What is the band gap of KCo₂As₂? It has none, as it is a metal.

The band gap of KCa₂Fe₄As₄F₂ is 0 eV, as it is metallic.

It takes around 1.57 eV to lift an electron across the band gap of Li0.2Na0.8AsSe2.

The valence and conduction bands of lithium zinc arsenide (LiZnAs) are separated by 1.51 eV.